Laboratory data

compound, source, unit cell
"Ba3SrTa2O9 (P-3m1, powder)", lab-measured, "a = 5.95 Å, c = 7.47 Å"
"CrIBr (Cmc21, orthorhombic CrI2-type, 300 K)", lab-measured, "a = 3.778 Å, b = 7.372 Å, c = 13.227 Å"
TmInAu2 (Fm-3m), lab-measured, "a = 6.856 Å, 20.14 Å³ per atom"
"BaY2Si2O7F2 (P-1, 293 K)", lab-measured, 13.37 Å³ per atom
PtO2 (Pnnm), lab-measured, "a = 4.484 Å, b = 4.539 Å, c = 3.136 Å"
"ZnHgC4Se4N4 (I-4, 293 K)", lab-measured, "a = 11.272 Å, c = 4.698 Å, 21.32 Å³ per atom"
UCrS3 (Pnma), lab-measured, "a = 7.163 Å, b = 8.851 Å, c = 6.095 Å, 19.32 Å³ per atom"
"C5H5GaI3N (P21/c, 123 K)", lab-measured, "a = 23.845 Å, b = 8.523 Å, c = 22.345 Å"
MnSbS2Br (C2/m), lab-measured, 23.38 Å³ per atom
"ScCoGe (Pnma, powder)", lab-measured, b = 4.048 Å
"NH4RuC5O5Cl (P21/c, 150 K)", lab-measured, 12.80 Å³ per atom
"CoP2H24C4N4Cl4O6 (P21/c, 293 K)", lab-measured, 9.39 Å³ per atom